Band gap
- BaZr0.96Fe0.04O3: 3.4 eV
- GaFeO3: 2.7 eV
- Cu2O: 2.1 eV
- K3Ta3B2O12: 4.0 eV